The band gap of MoC is 0 eV, as it is metallic.

The valence and conduction bands of Sr2ZnMoO6 are separated by around 2.7 eV.

TlMo6S8 is a metal (E_g = 0 eV).

Zn2Mo3O8 is characterized by a band gap of 1.9 eV.